Gadolinium(III) sulfide has a forbidden gap of 2.55 eV.

The conduction band of Gd3WO6Cl3 lies about 3.65 eV above its valence band.